| Crystal | $E_g$ (eV) |
|---|---|
| strontium pyrotantalate | 4.6 |
| CuTaO₃ | 2.23 |
| tantalum diantimonide (TaSb₂) | 0 |
| Hg₂Ta₂O₇ | 1.8 |